Table 9. Band-gap energy of some solids
Material	Eg (eV)
strontium niobium oxynitride (SrNbO2N)	1.8
strontium tetraborate (SrB4O7)	10.33
SrGe2O3S2	3.73
Sr2Ni0.8Zn0.2TeO6	3.76